Measured properties

Experiments find that KEuPO4 (Pnma) has a unit cell of a = 7.359 Å, b = 5.569 Å, c = 9.63 Å, 14.10 Å³ per atom.